The band-gap energy is 0 eV for AlAu4, 0 eV for gold (Au), 0 eV for CeAuSb2, 0 eV for EuAuSb, 0.77 eV for AuIn5Te8, 1.63 eV for Tl2Au4S3, 0 eV for PrAu2Si2, 0 eV for AuZn3, 0 eV for UAu2Si2 and 2.78 eV for K2Au2SnS4.